UGa2
Bandgap: 0 eV

U6Ni
Bandgap: 0 eV

C2RhU2
Bandgap: 0 eV

Cs2UCl6
Bandgap: 3.17 eV

UIr3
Bandgap: 0 eV

UGe3
Bandgap: 0 eV